Take the band gap of Ca2GeGa2S6O to be 3.15 eV.

What is the band gap of Ca2SnS4? It is about 2.32 eV.